Table 1. Band-gap energy of some solids
Material	Eg (eV)
tin(IV) nitride (Sn3N4)	1.55
SrTiN2	1.63
C2H8CdI2N4S2	3.83
TaON (P21/c)	2.4
Bi2O2NCN	1.8
manganese carbodiimide (MnCN2)	3.4